Experimental results

compound & method & unit cell \\
\hline
Ce2Zn2Ni5 (R-3m, 293 K) & experiment & a = 4.95 Å, c = 36.78 Å, 14.4 Å³ per atom \\
CuBi0.99Pb0.01TeO (P4/nmm) & experiment & a = 4.04 Å, c = 9.52 Å \\
K3P (P63/mmc, powder) & experiment & a = 5.69 Å, c = 10.05 Å \\
RbSb (P212121) & experiment & a = 7.2 Å, b = 7.32 Å, c = 12.81 Å, 42.2 Å³ per atom \\
RbUCrH3O8 (P21/c, 296 K) & experiment & 14.3 Å³ per atom \\
Ti8O15 (P-1) & experiment & a = 5.53 Å \\
PdCrO2 (R-3m, powder, delafossite, hexagonal setting, 300 K) & experiment & a = 2.92 Å, c = 18.09 Å \\
Sr2TiSi2O8 (P4bm, 293 K) & experiment & a = 8.32 Å, c = 5.02 Å, 13.4 Å³ per atom \\
TlBiP2S6 (P21, powder, 293 K) & experiment & a = 6.62 Å \\
BaHCl (P4/nmm) & experiment & a = 4.39 Å, c = 7.24 Å, 23.3 Å³ per atom \\
Lu2O2S (P-3m1, powder) & experiment & a = 3.71 Å \\
Mn4Nb2O9 (P-3c1, powder) & experiment & a = 5.33 Å, c = 14.31 Å \\
Al1.74Ga1.26Ni2 (P-3m1) & experiment & a = 4.04 Å, c = 4.89 Å \\
Pr2Ti2O7 (P21) & experiment & a = 7.69 Å, b = 5.47 Å, c = 12.99 Å \\
NbTe2 (C2/m, powder) & experiment & a = 19.39 Å, b = 3.64 Å, c = 9.38 Å \\
TbI3 (R-3, powder) & experiment & c = 20.84 Å \\